Table 3. Energy gap of some solids
Material	$E_g$ (eV)
Na3Sn2ClF6	3.88
Cu1.95Zn1.1Sn0.96Se4	1.01
Nb2Sn2O7	2.3
Ge0.914Sn0.086	0.59